LiCu₃TiS₄'s gap is 2.23 eV.

It takes around 3.7 eV to lift an electron across the gap of LiLaMgWO₆.